Experimental results

- U3Si (Pm-3m): Axial ratio c/a of tetragonal U3Si (I4/mcm, 16-atom cell); the undistorted cubic Pm-3m structure has c/a = 1.414 in the same cell, so a larger value means elongation along c: value (measured) 1.44 1
- Ru (P63/mmc, powder): Axial ratio c/a (the ratio itself, not a change) of hcp Ru with 12.0 at.% of the Ru replaced by Pd (by chemical analysis), Pd-saturated at 1300 °C and quenched: value (measured) 1.5841 1
- Ag (Fm-3m): Volume size factor of Au dissolved in fcc Ag, (1/V)(dV/dx) at x -> 0, with V the volume per atom and x the Au atomic fraction, at room temperature; negative means that Au shrinks the Ag lattice: value (measured) -0.0178 1
- KCl (Fm-3m): Elasto-optic constant p11 at 633 nm: change of 1/n^2 for light polarised along a cube axis per unit strain along that axis (tensile strain positive; a positive value means stretching lowers the refractive index): value (measured) 0.21 1
- CeO2 (Fm-3m, powder, fluorite): dB/dP: value (measured) 4.4 1
- Zr (P6/mmm, powder, omega (simple hexagonal)): K0', third-order Birch-Murnaghan: value (measured) 3.29 1
- CsCuCl3 (P6522, powder, distorted hexagonal perovskite, 300 K): B', third-order Birch-Murnaghan fit, 0.10-2.38 GPa: value (measured) 4.39 1
- BaTiO3 (P63/mmc, 32 K): Static relative permittivity of BaTiO3 in the rhombohedral (R3m) perovskite phase at 32 K, rather than the hexagonal polymorph; approximate, field in the ab plane of the room-temperature tetragonal crystal (an absolute value, not a difference): value (measured) 72 1